With an energy gap of about 1.02 eV, copper indium diselenide is a semiconductor.

$E_g$(LiVCuO4) = 2.15 eV.

For CuNbO3 (monoclinic), $E_g$ = 2.0 eV.

Copper diphosphide has a wider energy gap (1.55 eV) than CuNb3O8 (1.3 eV).

Take the energy gap of Cu3TbS3 to be about 1.62 eV.